Table 8. Gap of some solids
Material	E_g (eV)
CsZnLaTe3	2.12
Zn0.51Ga0.49N0.49O0.51	2.65
Zn2NBr	3.28
Ba2ZnCu2(SeO)2	2.22
Cu2.07Zn1.06Ge0.86Si0.10Se4	1.36
ZnSe	2.7
CaZn2N2	1.9
ZnTiO3	3.1
Cd0.9716Zn0.0284Te	1.53
Zn3WN4	4.0